Table 2. Band gap of some solids
Material	$E_g$ (eV)
C16H22Cl6F2N2Sn	4.24
Zn2NCl	3.21
ZnCN2	4.32
Ni(CN)2	2.0
V2GeN	0
C5H6IN3O2	2.53
BaNbO2N	1.7
Li3AlN2	4.4
Zn0.9Ga0.1N0.1O0.9	2.82
Na2HC3N3O3	5.06